Zn0.83Cd0.17Se is known to have a band gap of approximately 2.49 eV.

The band gap in PbTe0.5Se0.35S0.15 amounts to 0.33 eV.

How wide is the band gap in ZrSSe? It's approximately 1.46 eV.

Cu2.06Zn1.02Ge0.57Si0.41Se4 is a semiconductor. Its band gap is about 1.54 eV.

The valence and conduction bands of Ba2Cr4GeSe10 are separated by about 0.64 eV.

The conduction band of KBiSe2 (alloy) lies around 0.84 eV above its valence band.